mercury oxide (HgO)
Bandgap: 2.2 eV

Cd0.277Hg0.723Te
Bandgap: 0.2 eV

Cs₂HgGe₃S₈
Bandgap: 3.27 eV

Hg₃Mg₅
Bandgap: 0 eV